C22H18NPCuI is a semiconductor whose band gap is around 2.3 eV. Another example is C4H4N6O5, with a band gap of 2.45 eV. C10H8 has a band gap of 5.0 eV. The band gap of RbH is approximately 4.91 eV.